{"formula": "Li2IrO3 (Fddd, by heat capacity, on a single crystal)", "source": "measured", "Néel temperature [K]": 38}
{"formula": "Ba2CuGe2O7 (P-421m)", "source": "measured", "Néel temperature [K]": 3.2}